Experimental results

As (R-3m, 295 K): Hydrostatic pressure at which the rhombohedral angle of grey (A7) arsenic, rising under room-temperature compression, jumps to 60 degrees (A7 to pseudo simple-cubic, atoms still off the cubic sites) by measurement -> value 26.5 GPa
GaAgO2 (R-3m, 3-layer polytype, powder, 295 K): Approximate pressure at which R-3m delafossite AgGaO2 first transforms on compression at room temperature, to a distorted (leaning delafossite) phase assigned to monoclinic C2/c by measurement -> value 10.5 GPa